FeNi2Se4
Band-gap energy: 0 eV

FeC2(SN)2
Band-gap energy: 3.2 eV

triiron silicide (Fe3Si)
Band-gap energy: 0 eV

PtFe
Band-gap energy: 0 eV

iron monosilicide
Band-gap energy: 0.06 eV

Fe10Ti10O35
Band-gap energy: 2.5 eV